The band gap is 2.02 eV for K₄Hf₃Se₁₄ and 0.1 eV for Hf0.3Ti0.7Se2.